Table 5. Forbidden gap of some solids
Material	Eg (eV)
La2PbSe4	1.26
LaB4	0
La3Se4Cl	1.75
CuLa3GeSe7	2.0